Measured properties

| compound | unit cell, measured |
|---|---|
| Eu4Br6O (P63mc) | a = 9.826 Å, c = 7.5 Å, 28.51 Å³ per atom |
| LuH2ClO2 (Pnma, 140 K) | a = 12.609 Å, b = 3.509 Å, c = 6.184 Å, 11.40 Å³ per atom |
| EuAg2 (Imma) | a = 4.753 Å, b = 7.488 Å, c = 8.164 Å, 24.21 Å³ per atom |
| Mg7As6H4O24 (P-1, 293 K) | 11.18 Å³ per atom |
| Cr3(PO4)2 (P212121, powder, alpha, orthorhombic, 300 K) | a = 8.485 Å, b = 10.332 Å, c = 14.206 Å |
| ThCr2Ge2 (I4/mmm, powder) | a = 4.11 Å, c = 10.83 Å |
| FeSbRh2 (I4/mmm) | a = 4.067 Å, c = 7.016 Å |
| SnH10C3NCl3 (Cmc21, 286 K) | a = 9.53 Å, b = 8.31 Å, c = 12.39 Å, 13.63 Å³ per atom |